Reported measurements

Pd (Fm-3m): Partial molar volume of Nb at infinite dilution in fcc Pd, per mole of Nb; it is above pure Pd's molar volume of 8.844 cm3/mol, so adding Nb expands the lattice by measurement -> value 9.72 cm3/mol
TiO2 (Pbca, 298 K): Molar volume of unchanged brookite (Pbca) TiO2 at 25 C, the reference for rutile (smaller, 18.79 cm3/mol) and anatase (larger, about 20.5 cm3/mol) by measurement -> value 19.33 cm3/mol
NaCl (Fm-3m): Formation volume of a Schottky pair (one Na vacancy plus one separate Cl vacancy) in NaCl at 600-700 C, per mole of pairs; a value above the molar volume of 27 cm3/mol means outward relaxation around the vacancies by measurement -> value 40.8 cm3/mol
MgO (Fm-3m, powder): Excess volume of mixing parameter W (±0.016) of rock-salt Mg(1-x)Zn(x)O, in V = (1-x)V(MgO) + xV(ZnO) + W x(1-x), fitted to molar volumes measured at ambient conditions for x up to 0.745. Positive means a volume above the linear interpolation; it is within two standard deviations of zero by measurement -> value 0.025 cm3/mol